- TePb (Fm-3m, 77 K): Hydrostatic pressure coefficient dEg/dP of the PbTe band gap at 77 K (negative: the gap narrows under compression; uncertainty 0.2): value (measured) -7.4 10^-6 eV/bar
- TePb (Fm-3m, 300 K): Hydrostatic pressure coefficient dEg/dP of the PbTe band gap at room temperature (negative: the gap narrows under compression): value (measured) -7.5 10^-6 eV/bar